Experimental results

Researchers measured GdVO4 (I41/amd, of the Gd moments, in a G-type pattern, at low temperature, for Gd) and found that its magnetic order is antiferromagnetic.
Researchers measured LiFeGe2O6 (P21/c, at low temperature) and found that its magnetic order is antiferromagnetic.
Researchers measured Ce(SiPt)2 (P4/nmm, down to 0.06 K, by muon spin relaxation, on single crystals) and found that its magnetic order is none.
Researchers measured PdF2 (Pa-3, on a precipitate, at low temperature) and found that its magnetic order is antiferromagnetic.
Researchers measured MgV2O4 (I41/a, tetragonal distorted spinel) and found that its magnetic order is antiferromagnetic.
Researchers measured PuPt2 (Fd-3m, down to 2 K, by magnetic susceptibility and resistivity) and found that its magnetic order is ferromagnetic.
Researchers measured Sr2Mn2O5 (Pbam, in a pattern doubling the 3.8 Å axis, at 20 K, by neutron diffraction, on a powder) and found that its magnetic order is antiferromagnetic.
When LiAg3(IrO3)2 (C2/m, incommensurate with the lattice, at 52 mK, by muon spin relaxation, on a powder) is measured, the magnetic order is antiferromagnetic.
When FeO (Fm-3m, in a type-II pattern, at low temperature) is measured, the magnetic order is antiferromagnetic.
Researchers measured UGa5Ni (P4/mmm, of the U moments, by neutron diffraction, at low temperature, for U) and found that its magnetic order is antiferromagnetic.
Researchers measured BiMn2O5 (Pbam, powder, orthorhombic Pbam) and found that its magnetic order is antiferromagnetic.
When GdCu5 (P6/mmm, in a helical pattern) is measured, the magnetic order is antiferromagnetic.
Researchers measured FeS (P-62c, with planes of opposite spin alternating along c) and found that its magnetic order is antiferromagnetic.
When CsMnCl3 (R-3m, in a G-type pattern, by neutron diffraction, on a powder, at low temperature) is measured, the magnetic order is antiferromagnetic.